Laboratory data

Cd0.97Ag3.03 (Fm-3m, 303 K) | measured | unit cell a = 4.14 Å
Ga2O3 (C2/m, ceramic, monoclinic beta) | measured | unit cell a = 12.219 Å, b = 3.04 Å, c = 5.805 Å